C₈H₂₂N₂O₂₀ is a wide-gap material with a band gap of approximately 4.01 eV. Nb₄AlC₃ has no band gap: it is a metal. CuNi(CN)₄ is characterized by a band gap of around 2.7 eV. Ti₂SC is a metallic conductor, and has no band gap. The band gap of C (diamond) is 5.47 eV. Cs₂Au₂Br₆ ($E_g$ = 1.6 eV) is a semiconductor.